## Hf3Te2 (I4/mmm)
Lab-measured results
unit cell: a = 3.684 Å, c = 17.901 Å

## Pr2Fe2Se2O3 (I4/mmm, powder, 295 K)
Lab-measured results
unit cell: c = 18.448 Å